Experiments find that Ti3Al (P63/mmc) has a formation enthalpy of -96 kJ/mol. Experiment gives GaF3 (R-3c, 298 K) a formation enthalpy of -1160 kJ/mol. Experiment gives Mo2N (I41/amd, powder, 298 K) a formation enthalpy of -82 kJ/mol. Experiments find that PbTe (Fm-3m, at 298 K) has a formation enthalpy of -71 kJ/mol. Experiment gives CrSb (P63/mmc, powder, 298 K) a formation enthalpy of -6 kJ/mol. Experiments find that Y2O3 (Ia-3, cubic) has a formation enthalpy of -1900 kJ/mol. Experiments find that NiGa (Pm-3m, powder, 298 K) has a formation enthalpy of -90 kJ/mol. Experiments find that WO3 (P21/c, 298 K) has a formation enthalpy of -842 kJ/mol. Experiment gives Sm5Rh4 (Pnma) a formation enthalpy of -598 kJ/mol. Experiment gives K3Sb (P63/mmc, 298 K) a formation enthalpy of -180 kJ/mol. Experiment gives In0.98Pd1.02 (Pm-3m, 300 K) a formation enthalpy of -138 kJ/mol. Experiment gives SnSb2Te4 (R-3m, powder, 298 K) a formation enthalpy of -144 kJ/mol. Experiments find that BaMoO4 (I41/a, powder, 298.15 K) has a formation enthalpy of -1550 kJ/mol. Experiment gives Li7Sn2 (Cmmm, powder, 298 K) a formation enthalpy of -366 kJ/mol. Experiment gives Sr2PbO4 (Pbam, powder, 298.15 K) a formation enthalpy of -1560 kJ/mol. Experiment gives Li2MnO3 (C2/m, powder) a formation enthalpy of -1230 kJ/mol. Experiment gives LuO3Rh (Pnma, at 298 K, by a solid-electrolyte electrochemical cell) a formation enthalpy of -1180 kJ/mol. Experiment gives KAlH4 (Pnma) a formation enthalpy of -167 kJ/mol. Experiments find that USeO5 (P21/m, 298.15 K) has a formation enthalpy of -1520 kJ/mol. Experiments find that As4S4 (P21/c, 298.15 K) has a formation enthalpy of -138 kJ/mol. Experiment gives F6K2Ni (Fm-3m, at 298 K, by solution calorimetry) a formation enthalpy of -1960 kJ/mol. Experiment gives LaZn (Pm-3m, give or take 0.053, at 298 K, by solution calorimetry in tin) a formation enthalpy of -60 kJ/mol. Experiment gives NdO (Fm-3m, powder, rocksalt) a formation enthalpy of -574 kJ/mol. Experiment gives Cs2NaNdCl6 (Fm-3m, ideal cryolite (elpasolite), cubic, 298 K) a formation enthalpy of -2390 kJ/mol. Experiments find that LuGa3 (Pm-3m) has a formation enthalpy of -209 kJ/mol. Experiments find that GeO2 (P3121, at 298 K, by fluorine reaction calorimetry) has a formation enthalpy of -555 kJ/mol. Experiment gives KN3 (I4/mcm) a formation enthalpy of 1.4 kJ/mol. Experiments find that TiSi (Pnma) has a formation enthalpy of -145 kJ/mol. Experiments find that SnO (P4/nmm, 298 K) has a formation enthalpy of -286 kJ/mol. Experiment gives SrCl2 (Fm-3m, powder, 298.15 K) a formation enthalpy of -832 kJ/mol. Experiment gives HoBi (Fm-3m, powder, 298 K) a formation enthalpy of -221 kJ/mol. Experiments find that CeSb (Fm-3m) has a formation enthalpy of -252 kJ/mol.